Ditin trisulfide (Sn₂S₃)'s band gap is 1.1 eV. The band gap is 2.56 eV in LaSO, against 1.51 eV in ScTlS₂. InTlSnS₄ is a semiconductor. Its band gap is about 1.8 eV.